Sn₃PO₅F
Gap: 3.62 eV

SbF₃
Gap: 4.3 eV

LiF
Gap: 13.7 eV

Sn₃PO₄F₃
Gap: 4.31 eV